What is the bandgap of La5Rh4? It has none, as it is a metal.

$E_g$(RhSeCl) = 1.4 eV.

Ce7Rh3 has no bandgap: it is a metal.

The bandgap of LaRh2 is 0 eV, as it is metallic.

URh2Ge2 is a metal, with no bandgap.

Hf2Rh is a metal, with no bandgap.

YRh4B4 is a metallic conductor, and has no bandgap.

AgRhO2 is a semiconductor whose bandgap is 1.7 eV.

For NaRhO2, $E_g$ = 1.8 eV.

GdRh3C is a metallic conductor, and has no bandgap.